Values from experiment

Measurements on KH2N (P21/m) yield a unit cell of 13.86 Å³ per atom.
Measurements on Cs2KYF6 (Fm-3m, 293 K) yield a unit cell of a = 9.455 Å.
Measurements on BaCr2As2 (I4/mmm, powder, ThCr2Si2 type tetragonal, 2 K) yield a unit cell of a = 3.95 Å, c = 13.605 Å.
Measurements on LaMn7O12 (C2/m, powder, monoclinic quadruple perovskite I2/m, I2/m setting, 93 K) yield a unit cell of a = 7.522 Å, b = 7.362 Å, c = 7.517 Å.
By experiment, one obtains for Li2NbF6 (P-31m) a unit cell of a = 4.963 Å, c = 4.617 Å, 10.95 Å³ per atom.
By experiment, one obtains for YbIrSb (Pnma) a unit cell of c = 7.813 Å.
Measurements on Gd2MgNi2 (P4/mbm) yield a unit cell of a = 7.438 Å, c = 3.753 Å.
Measurements on La9Ti7O27 (R-3c, 293 K) yield a unit cell of a = 5.565 Å, c = 118.376 Å, 12.31 Å³ per atom.
Measurements on C5H7BrO2Pd (P-1, 100 K) yield a unit cell of 11.34 Å³ per atom.
By experiment, one obtains for Co2FeGa (Fm-3m, polycrystal, 295 K) a unit cell of a = 5.741 Å.
By experiment, one obtains for Bi2Te0.78Se2.22 (R-3m, rhombohedral tetradymite, random anion alloy, 300 K) a unit cell of c = 29.23 Å.
Measurements on C16H22N2O20P4Zn3 (P-1, 295 K) yield a unit cell of 10.04 Å³ per atom.
Measurements on ZrCoSb (F-43m, half-Heusler) yield a unit cell of a = 6.068 Å.
By experiment, one obtains for C24H15ClO12S8 (P-1, 298 K) a unit cell of a = 7.281 Å, b = 9.859 Å, c = 10.866 Å.
By experiment, one obtains for UOs2 (Fd-3m) a unit cell of a = 7.514 Å, 17.68 Å³ per atom.
Measurements on Zn0.852Mg0.148O (P63mc) yield a unit cell of a = 3.253 Å, c = 5.188 Å.
Measurements on PH3O4 (P212121, 295 K) yield a unit cell of a = 4.56 Å, b = 8.35 Å, c = 14.133 Å, 8.41 Å³ per atom.
By experiment, one obtains for ThTeO (P4/nmm, 100 K) a unit cell of a = 4.117 Å, c = 7.529 Å, 21.27 Å³ per atom.
By experiment, one obtains for TiC (Fm-3m, polycrystal) a unit cell of a = 4.326 Å.
Measurements on Pb0.5Bi0.5Ti0.5Co0.5O3 (P4mm, tetragonal perovskite, 5 K) yield a unit cell of a = 3.821 Å, c = 4.493 Å.
Measurements on KIn6Au4 (P-6m2, 293 K) yield a unit cell of a = 8.058 Å, c = 4.441 Å, 22.70 Å³ per atom.
By experiment, one obtains for As2S2F3 (Pbcm) a unit cell of a = 5.93 Å, b = 19.962 Å, c = 9.441 Å, 19.96 Å³ per atom.
By experiment, one obtains for C7H4F8IN (P-1, 90 K) a unit cell of 12.67 Å³ per atom.
Measurements on ScSb (Fm-3m) yield a unit cell of a = 5.852 Å, 25.05 Å³ per atom.